BTO
Band gap: 3.22 eV

TiCo
Band gap: 0 eV

potassium tetratitanate (K₂Ti₄O₉)
Band gap: 3.54 eV

ferric titanate (Fe₂TiO₅)
Band gap: 2.2 eV

titanium aluminum carbide 312 (Ti₃AlC₂)
Band gap: 0 eV

V0.3333TiS2
Band gap: 0 eV